CsGaSnS4 is characterized by a bandgap of 3.02 eV. Going from Cs6Sn2Se4(PSe5)2 to Cs2KBiCl6, the bandgap rises from 2.09 eV to 3.35 eV. It takes 9.9 eV to lift an electron across the bandgap of CsF. The valence and conduction bands of CsBr are separated by 7.3 eV. C4H19Cs19Hg7N4Se19 is known to have a bandgap of about 2.1 eV.